Bi₄Ge₃O₁₂ is a wide-gap material whose band gap is approximately 4.1 eV.

The accepted value for the band gap of LiBiO₃ is about 1.63 eV.

Nb₃Bi is a metallic conductor, and has no band gap.

Pb₇Bi₄Se₁₃ possesses a band gap of 0.29 eV.

Take the band gap of BiI₃ to be 1.7 eV.

BiNi is metallic, so its band gap is 0 eV.

BiPd₂ is metallic, so its band gap is 0 eV.

Bi₂S₃ possesses a band gap of about 1.3 eV.

The band gap is 2.56 eV in Bi2Mo0.94W0.06O6, against 0.3 eV in AgBiTe₂.